Table 8. Gap of some solids
Material	Eg (eV)
NaOsO3	0.1
NaInS2	2.3
BaNbO2N	1.7
Cu3NbS3.4Se0.6	2.44
Nb5Se4	0
AgNbO3	2.8
Nb0.1Ti0.9	0
Nb	0
Sr2YNbO6	3.9
Nb4NiSi	0